KEuPSe4's band gap is 1.88 eV.

Nickel phosphorus triselenide exhibits a band gap of around 1.2 eV.

Going from osmium tetraphosphide (OsP4) to Cs5P5Se12, the band gap rises from 0.4 eV to 2.17 eV.